Band-gap energy
- BiGdO3: 2.25 eV
- BaZnBi2: 0 eV